Experimental results

By experiment, one obtains for CaSe (Fm-3m) a unit cell of a = 5.91 Å.
By experiment, one obtains for AmPd3 (Pm-3m, powder) a unit cell of a = 4.16 Å.
Measurements on Y3Fe5O12 (Ia-3d) yield a unit cell of a = 12.38 Å, 11.8 Å³ per atom.
By experiment, one obtains for SrFe2As2 (I4/mmm) a unit cell of a = 3.92 Å, c = 12.36 Å, 19.0 Å³ per atom.